CsSn0.28Ge0.72Br3's band gap is approximately 2.3 eV.

With a band gap of approximately 3.08 eV, RbSn₂Br₅ is a wide-gap material.

The valence and conduction bands of silver(I) bromide (AgBr) are separated by 2.6 eV.

CsCu₂Br₃ has a band gap of about 3.89 eV.